NbCu3Se4
Band gap: 2.14 eV

RbPb2Nb3O10
Band gap: 2.6 eV

Nb4Sn
Band gap: 0 eV

Nb3Se5Cl7
Band gap: 1.49 eV

Sr2GaNbO6
Band gap: 3.8 eV

NbMg2
Band gap: 0 eV